Table 4. Band gap of some solids
Material	E_g (eV)
YB2C2	0
B2OsY	0
YVSe2O8	2.7
Y3Sc2Al3O12	6.0
YIn3	0
Y0.667Cu3Ti4O12	1.8